CePdIn is metallic, so its energy gap is 0 eV. CeBe₁₃ is a metal, with no energy gap. The energy gap in ZnCe₆Si₂S₁₄ amounts to 1.8 eV. For CeRh₃B₂, the energy gap is zero. CeCo₉Si₄ has no energy gap: it is a metal. Another example is Ce₆Si₄S₁₇, with an energy gap of around 2.56 eV. The energy gap of CePtSi₃ is 0 eV, as it is metallic. CeAlPd is a metal (Eg = 0 eV). For Ce, the energy gap is zero. CeIrSi₃ is a metal (Eg = 0 eV).